[measured] Cr2CuSe4 (Fd-3m, powder): Ferromagnetic Curie temperature of Zn-free CuCr2Se4, the reference for the series with Cu replaced by Zn (it stays above 400 K at 25% and 50% Zn): value = 436 K
[measured] CrB2 (P6/mmm): Antiferromagnetic Neel temperature of CrB2 grown from boron-deficient feed to vary the B vacancy content (nominal B/Cr = 1.90 as tabulated, start of ingot; actual vacancy content not measured). Stoichiometric feed gave 86.1 to 88.6 K, with no clear trend in boron content: value = 88 K
[measured] Pt (Fm-3m): Melting temperature of platinum under a pressure of 70 GPa (±300 K), from the plateau of temperature against laser power, up from about 2042 K at ambient pressure: value = 4700 K
[measured] Gd2SeO2 (P-3m1): Antiferromagnetic ordering (Neel) temperature when all the Se in Gd2O2Se is replaced by S (x = 1, Gd2O2S), from the zero-field specific-heat peak: value = 5.5 K
[measured] Ca(FeAs)2 (I4/mmm): Temperature, on cooling, of the first-order transition from the tetragonal to the collapsed tetragonal structure in CaFe2As2 with about 5.5% of the As replaced by P (84 K on warming; the undoped crystal instead turns orthorhombic at 164 K): value = 74 K
[measured] B2Mo (P6/mmm, polycrystal): Superconducting transition temperature (onset of the resistive drop) of AlB2-type MoB2 with 40% of the Mo replaced by Ta: value = 3.17 K
[measured] LaVO3 (Pnma): Neel temperature: on cooling, the paramagnet orders as a C-type antiferromagnet (V spins antiparallel within the Pnma ac planes, parallel along Pnma b): value = 143 K
[measured] Co5B2P (I4/mcm): Ferromagnetic Curie temperature of Co5PB2 with 30% of the Co replaced by Fe, (Fe0.3Co0.7)5PB2, the most Co-rich sample reported; it rises with more Fe, to 622 K in Fe5PB2: value = 152 K
[measured] CoGeO3 (C2/c, powder): Néel temperature of monoclinic (C2/c) CoGeO3: antiferromagnetic order with k = (1,0,0), Co spins ferromagnetic within each chain and antiferromagnetic between chains, sets in below this temperature: value = 36 K
[measured] MnCoSi (Pnma, polycrystal): Ferromagnetic Curie temperature of orthorhombic MnCoSi1-xGex with 95% of the Si replaced by Ge (x = 0.95): value = 342 K
[measured] V3Si (Pm-3n): Superconducting transition temperature of A15 V3Si(1-x)Ga(x) with half of the Si replaced by Ga (x = 0.5): upper end of the reported range of 8.6 to 11.9 K: value = 11.9 K
[measured] La2CoPtO6 (P21/c, powder, P21/n setting): Néel temperature of La2CoPtO6, below which the Co spins order antiferromagnetically with propagation vector (-1/2, 0, 1/2) in the P21/n setting: value = 28 K
[measured] V2O3 (R-3c, film, 300 nm, (012) face): Approximate temperature below which the paramagnetic (corundum) to antiferromagnetic (monoclinic) transition is complete in a 300 nm (012) V2O3 film on sapphire; higher than the roughly 120 K of a 70 nm film: value = 155 K
[measured] Ca(FeAs)2 (I4/mmm): Temperature, on cooling, of the first-order transition from tetragonal to collapsed tetragonal (short c axis) with 6.5% of the Fe in CaFe2As2 replaced by Ru; it rises with Ru content: value = 165 K
[measured] B2Mo (P6/mmm, polycrystal): Superconducting transition temperature (onset of the resistive drop) of AlB2-type MoB2 with 50% of the Mo replaced by Ta: value = 2.46 K
[measured] BeTe (F-43m, film, 60 nm): Ferromagnetic Curie temperature of BeTe with 10% of the Be replaced by Mn and heavily doped p-type with nitrogen (3.4e19 holes per cm3), from the onset of hysteresis in the anomalous Hall effect: value = 2.5 K
[measured] NbSe2 (P63/mmc): Superconducting transition temperature of 2H-NbSe2 holding 400-700 ppm iodine from vapour growth (present as iodide, lattice site not determined), mean of four crystals, against 7.07 K for the four best crystals grown without iodine: value = 7.2 K
[measured] Mg(MnSn)6 (P6/mmm): Curie temperature (approximate) of the transition from paramagnet to easy-plane ferromagnet: value = 300 K
[measured] SrFeO3 (Pm-3m, polycrystal): Approximate onset temperature of helical antiferromagnetic order in cubic Sr1-xLaxFeO3, which stays almost constant as the La fraction x rises from 0 to about 0.1: value = 130 K
[measured] Te2Pd (P-3m1): Superconducting transition temperature of PdTe2 at its maximum against hydrostatic pressure, near 0.91 GPa (up from 1.64 K at ambient pressure): value = 1.91 K
[measured] MnSb (P63/mmc, polycrystal): Ferromagnetic Curie temperature with 40% of the Mn replaced by Cr, Mn0.6Cr0.4Sb; lowered from 480 K in undoped MnSb made the same way: value = 385 K
[measured] B2Mo (P6/mmm, polycrystal): Superconducting transition temperature (onset of the resistive drop) of AlB2-type MoB2 with 10% of the Mo replaced by Ta: value = 2.4 K
[measured] CeRhIn5 (P4/mmm, film, 120 nm): Antiferromagnetic Néel temperature of a 120 nm (001) CeRhIn5 film on MgF2(001), lowered from 3.8 K in bulk. The authors think in-plane compression by the substrate (a = 0.4625 nm against 0.4656 nm for bulk CeRhIn5) the likely cause; the retained strain is not stated: value = 3.5 K
[measured] In2FeS4 (Fd-3m, 14 K): Temperature of the antiferromagnetic-like transition (about 14 K, below which the magnetisation falls on cooling) in a 1 T field, for spinel FeIn2S3.6Se0.4, that is FeIn2S4 with 10% of its S replaced by Se; the temperature itself, not a shift: value = 14 K
[measured] GaN (P63mc): Approximate temperature at which wurtzite GaN transforms to the rocksalt structure on heating under a pressure of 37 GPa: value = 2100 K
[measured] GaSb (F-43m, film, 10 nm): Ferromagnetic Curie temperature of GaSb with a nominal 3.9% of the Ga replaced by Mn (as-grown 10 nm film, some Mn probably interstitial): value = 15 K
[measured] CrGaCo2 (Fm-3m): Ferromagnetic Curie temperature of L21 Co2Cr(Ga1-xSix) with half of the Ga replaced by Si (x = 0.5); it rises with increasing Si content: value = 600 K
[measured] CrSiTe3 (R-3): Ferromagnetic Curie temperature of CrSiTe3 with about 17% of the Si replaced by Ge (Cr0.96Ge0.17Si0.82Te3), from the zero-field specific-heat peak; up from 32.68 K undoped: value = 33.17 K
[measured] CrAsRh (P-62m): Curie-Weiss temperature of paramagnetic CrRhAs with the field in the ab plane, a measure of the net Cr-Cr exchange and not an ordering temperature; negative means antiferromagnetic coupling dominates: value = -759 K
[measured] FeSe (Cmme): Stripe antiferromagnetic ordering temperature at 1.5 GPa, marked by an abrupt increase of the orthorhombic splitting on cooling: value = 19 K
[measured] MnSb (P63/mmc, polycrystal): Curie temperature (approximate, onset of ferromagnetic or canted ferromagnetic order) with 50% of the Mn replaced by Cr, Mn0.5Cr0.5Sb; lowered from about 600 K in undoped MnSb: value = 390 K
[measured] V2ZnO4 (Fd-3m): Antiferromagnetic ordering temperature of Li-free ZnV2O4 (tetragonal below 50 K), the x = 0 reference of the LixZn1-xV2O4 series; replacing Zn by Li sharply suppresses this order, leaving a spin glass for x from 0.1 to 0.9: value = 40 K